The band gap is 3.59 eV for Cs2SnCl2.97Br3.03, 3.17 eV for dicesium uranium hexachloride, 3.5 eV for hafnium chloronitride (HfNCl), 2.5 eV for Bi2YO4Cl, 2.62 eV for Cs2SnI2Cl2 and 1.4 eV for RhSeCl.